Table 7. Band-gap energy of some solids
Material	$E_g$ (eV)
Zr3Ir	0
Rb2ZrCl4Br2	3.78
CsZr0.5W1.5O6	3.5
ZrNb6	0
ZrTe5	0.07
Zr2Al	0